Gap
- PbTe0.55Se0.35S0.1: 0.32 eV
- plutonium monosulphide: 0.24 eV
- K3Ta2AsS11: 2.21 eV
- SiSn2S4: 2.0 eV
- nickel cobalt sulfide: 0 eV
- NiC2(SN)2: 2.5 eV
- mercury sulfide: 2.0 eV
- RbEr2AsS7: 2.42 eV
- Na2ZnGe2S6: 3.25 eV
- elemental sulfur (S): 2.6 eV